Zinc telluride is known to have an energy gap of approximately 2.26 eV. The accepted value for the energy gap of indium(III) telluride (In2Te3) is 1.0 eV. Na2Te3Mo3O16 is a semiconductor whose energy gap is 2.95 eV. CsZnPrTe3 is a semiconductor with an energy gap of approximately 2.12 eV. Hg3Te2Br2 is a semiconductor whose energy gap is about 2.7 eV. Tellurium(VI) oxide's energy gap is approximately 3.25 eV.